| Compound | Band gap (eV) |
|---|---|
| ScNiSb | 0.38 |
| Ni3Sn | 0 |
| Li0.016Ni0.984O | 3.85 |
| LaNi3Cu2 | 0 |